Table 8. Forbidden gap of some solids
Material	$E_g$ (eV)
CuZn	0
Cu	0
Cu2BaSnSe4	1.72
BaCuTeF	2.3
K2TiCu2S4	2.04
Cu2Lu	0